Cs2KBiCl6
Band-gap energy: 3.35 eV

CsPb2Cl5
Band-gap energy: 4.27 eV